Cd(InTe2)2
Band gap: 1.15 eV

Ag5Cd8
Band gap: 0 eV

Hg0.316Cd0.684Se
Band gap: 1.03 eV

Li2CdSnSe4
Band gap: 2.2 eV

Cd0.95Be0.05Te
Band gap: 1.64 eV

Zn0.11Cd0.89Se
Band gap: 1.82 eV